Researchers measured H2C3Br (Pbca, 295 K) and found that its unit cell is a = 7.837 Å, b = 15.258 Å, c = 11.706 Å, 14.58 Å³ per atom.
Researchers measured Gd(GeRu)2 (I4/mmm, 300 K) and found that its unit cell is a = 4.232 Å, c = 9.88 Å.
When CrN2 (P63/mmc) is measured, the unit cell is a = 2.747 Å, c = 7.367 Å.
Researchers measured K2NaGaF6 (Fm-3m, powder, 293 K) and found that its unit cell is a = 8.258 Å.
Researchers measured HoAu2 (I4/mmm) and found that its unit cell is a = 3.677 Å, c = 8.942 Å, 20.15 Å³ per atom.
When Cu1.87Mn0.43Fe0.7BO5 (P21/c, monoclinic ludwigite, 300 K) is measured, the unit cell is c = 9.486 Å.
When PrP (Fm-3m) is measured, the unit cell is a = 5.86 Å, 25.15 Å³ per atom.
When K0.05Na0.95NbO3 (R3c, 100 K) is measured, the unit cell is a = 5.52 Å.
Researchers measured C6H5AsN2S2 (P-1, 93 K) and found that its unit cell is 12.93 Å³ per atom.
When SmCoO3 (Pnma) is measured, the unit cell is a = 5.35 Å, b = 7.496 Å, c = 5.283 Å, 10.59 Å³ per atom.
Researchers measured Li2CoMn3O8 (Fd-3m) and found that its unit cell is a = 8.132 Å.
When Li0.07Ni0.93O (Fm-3m) is measured, the unit cell is a = 4.168 Å.